ScNbO₄ possesses a band gap of approximately 4.8 eV. What is the band gap of Rh₄Sc₅Si₁₀? It has none, as it is a metal. ScTc₂ has no band gap: it is a metal. Lu0.5Sc0.5FeO3 is a semiconductor whose band gap is about 1.75 eV. Eg(Sr₃Sc₂Cu₂Se₂O₅) = 2.9 eV. Ir₂Sc is metallic, so its band gap is 0 eV. ScMo₆S₈ is a metal, with no band gap. ScPdGe is a metal (Eg = 0 eV). The accepted value for the band gap of Sr₃Sc₂Ag₂Se₂O₅ is 2.4 eV. USb₂ is a metal, with no band gap.